The bandgap of CuSbS2 is approximately 1.5 eV. Cu0.88Ag0.1InTe2 is a semiconductor with a bandgap of about 0.96 eV.